Some typical values of the forbidden gap are 4.7 eV for Ca2GdSbO6, 3.36 eV for CaBi4Ti4O15, 1.9 eV for CaZn2N2 and 0 eV for Ca2Al3Si4.